What is the bandgap of ErNi2B2C? It has none, as it is a metal.

What is the bandgap of C2ReW? It has none, as it is a metal.

Eg(Ag6PS5Br) = 1.95 eV.

How wide is the bandgap in Cs2SnCl4.86Br1.14? It's 4.03 eV.